Band-gap energy
- Lu2NiMnO6: 1.56 eV
- U3Ni3Sb4: 0.27 eV